Table 7. Gap of some solids
Material	Eg (eV)
Cu3YSe3	0.88
YPd3	0
YB2Ru3	0
YGeAu	0
YRu4P12	0
MgY6Si2S14	2.26